In the laboratory, Al0.6Sc0.4N (P63mc, film, wurtzite) shows an elastic constant C13 of 125 GPa. In the laboratory, LiNbO3 (R3c, 296 K) shows an elastic constant C13 of 68 GPa.